Band gap
- Co3In2S2: 0 eV
- EuAuIn: 0 eV